BaTa₂V₂O₁₁ has a 2.36 eV forbidden gap. It takes approximately 2.18 eV to lift an electron across the forbidden gap of Bi₄O₅I₂. ScV0.2P0.8O4 has a 4.18 eV forbidden gap. Ba0.4Sr0.6Nb2O6 has a 3.35 eV forbidden gap.